{"formula": "V (Im-3m, 873 K): Solid solubility limit of Zn in bcc V at 600 °C (the most Zn that dissolves at equilibrium; it rises with temperature)", "source": "experimental", "value [at.% Zn]": 2.5}
{"formula": "Zr (P63/mmc, 1048 K): Solubility limit of Zn in hcp alpha-Zr at 775 °C, next to bcc beta-Zr(Zn), in atomic percent Zn (±0.3)", "source": "experimental", "value [at.% Zn]": 2.2}